Cesium hexabromoplatinate(IV) (Cs2PtBr6) has a 1.88 eV forbidden gap.

Another example is CsSnBrCl2, with a forbidden gap of about 2.42 eV.

What is the forbidden gap of CsPbBr2Cl? It is approximately 2.57 eV.

What is the forbidden gap of Rb3Bi2Br9? It is 2.62 eV.

Take the forbidden gap of CuSe3Br to be 2.0 eV.

How wide is the forbidden gap in Cs2InAgBr6? It's 2.36 eV.